Reported measurements

EuPd3B0.48 (Pm-3m, powder, cubic, boron-filled Cu3Au type (perovskite-related), 300 K): B0' from Murnaghan-Birch equation of state fit | measured | value 4.7 1
MgF2 (P42/mnm, 300 K): Isothermal mode Grüneisen parameter, -dln(ν)/dln(V), of the A1g Raman mode (405.6 cm-1) of rutile-type MgF2 at 1 bar and 300 K, from its measured pressure shift and the measured bulk modulus; positive means the mode stiffens on compression | measured | value 1.68 1